Laboratory data

- CrNi8 (Fm-3m, 5 K): saturation moment per atom (measured) 0.042 μB
- Mn0.54Fe0.46NiSi (Pnma, 5 K): saturation moment per atom (measured) 0.7 μB
- Gd0.4Tb0.6Co2 (Fd-3m, cubic Laves phase C15 (MgCu2 type), 2 K): saturation moment per atom (measured) 1.9 μB
- Yb2Mn2O7 (Fd-3m, powder, 5 K): saturation moment per atom (measured) 0.84 μB
- Rh2CoSb (I4/mmm, tetragonal D0_22 Heusler, 2 K): saturation moment per atom (measured) 0.65 μB
- DyMn4Cr2Sn6 (P6/mmm, 4.2 K): saturation moment per atom (measured) 0.038 μB
- MnCo1.75Ir0.25Si (Fm-3m, 1.8 K): saturation moment per atom (measured) 1.2 μB
- UTeS (Pnma): saturation moment per atom (measured) 0.52 μB
- La(CoAs)2 (I4/mmm, 2 K): saturation moment per atom (measured) 0.2 μB
- SmScGe (I4/mmm): saturation moment per atom (measured) 0.067 μB
- YFe6Ga6 (I4/mmm): saturation moment per atom (measured) 0.66 μB
- Co1.4MnGa1.6 (Fm-3m, 5 K): saturation moment per atom (measured) 0.15 μB